Reported measurements

- CaCO3 (R-3c): elastic constant C44 (lab-measured) 34.1 GPa
- Pb3MgNb2O9 (Pm-3m): elastic constant C44 (lab-measured) 67.6 GPa
- YAg (Pm-3m, 300 K): elastic constant C44 (lab-measured) 37.2 GPa
- Mo3Sb5.5Te1.5 (Im-3m, cubic, 300 K): elastic constant C44 (lab-measured) 82 GPa
- FePd (P4/mmm, L10 ordered (CuAu type), 300 K): elastic constant C44 (lab-measured) 95 GPa
- V3Si (Pm-3n, 300 K): elastic constant C44 (lab-measured) 80.9 GPa
- NaF (Fm-3m, 300 K): elastic constant C44 (lab-measured) 27.94 GPa
- V3Si (Pm-3n, 77 K): elastic constant C44 (lab-measured) 77.1 GPa
- Si(NiO2)2 (Pnma, 293 K): elastic constant C44 (lab-measured) 87 GPa
- Mn3Ge (P63/mmc, hexagonal kagome, antiferromagnetic, 300 K): elastic constant C44 (lab-measured) 48.4 GPa
- Nb0.47Mo0.53 (Im-3m, 298 K): elastic constant C44 (lab-measured) 65.47 GPa
- K2SeBr6 (Fm-3m): elastic constant C44 (lab-measured) 9.3 GPa